Measured properties

ZnCr2O4 (Fd-3m, from the magnetic susceptibility, on a polycrystal) by measurement -> Curie-Weiss temperature -398 K
DyAgGe (P-62m, along c, from the magnetic susceptibility, on a single crystal) by measurement -> Curie-Weiss temperature 7.4 K
Ba2NiTeO6 (R-3m, along c, from the magnetic susceptibility, on a single crystal) by measurement -> Curie-Weiss temperature -128 K
HoPdBi (F-43m, by magnetic susceptibility, on a single crystal) by measurement -> Curie-Weiss temperature -5.7 K